Reported measurements

[lab-measured] FePS3 (C2/m, along c, 300 K): thermal conductivity = 0.85 W/(m K)
[lab-measured] Y2SiO5 (C2/c, polycrystal, 295 K): thermal conductivity = 3.5 W/(m K)
[lab-measured] SiO2 (P3221, in the basal plane, 300 K): thermal conductivity = 6.2 W/(m K)
[lab-measured] CuCl (F-43m, 295 K): thermal conductivity = 0.84 W/(m K)
[lab-measured] PbS (Fm-3m, polycrystal, 295 K): thermal conductivity = 2.3 W/(m K)
[lab-measured] Cu0.01Bi2Te2.7Se0.3 (R-3m, subtracted, 295 K): thermal conductivity = 0.73 W/(m K)